Lu₂NiMnO₆
Bandgap: 1.56 eV

Mg0.27Zn0.73O
Bandgap: 3.92 eV

Ba₂InO₃F
Bandgap: 4.28 eV

Y₄S₃(Si₂O₇)
Bandgap: 3.6 eV